ZnGa₂Te₄ (E_g = 1.35 eV) is a semiconductor.

For Cu0.59Ga0.575Ge0.42S2, the band gap is around 2.41 eV.

Going from In0.93Ga0.07As to GaP, the band gap rises from 0.48 eV to 2.26 eV.